Li2MnO3
Bandgap: 2.17 eV

sodium stannate (Na2SnO3)
Bandgap: 4.2 eV

uranyl oxide (UO3)
Bandgap: 2.3 eV

CsH3(SeO3)2
Bandgap: 4.77 eV

hafnium oxide (HfO2)
Bandgap: 5.8 eV

lanthanum rhodate
Bandgap: 1.6 eV

Zn4B6O12Se
Bandgap: 4.42 eV

silver sulphate
Bandgap: 3.86 eV

Ba2CoWO6
Bandgap: 2.46 eV

lithium tungstate (Li2WO4)
Bandgap: 4.1 eV